compound	work function (experimental) [eV]
C (P63/mmc, monolayer, graphene)	4.5
TiC0.96 (Fm-3m, (111) face)	4.7
Ca (Fm-3m, film)	2.7
ZnTe (F-43m, film)	5.1
Ir (Fm-3m, (111) face)	5.8
Ni (Fm-3m, (100) face)	5.2
SrTi0.99Nb0.01O3 (Pm-3m, surface, (100) face, cubic perovskite)	3.9
Au (Fm-3m, surface, (111) face, fcc)	5.6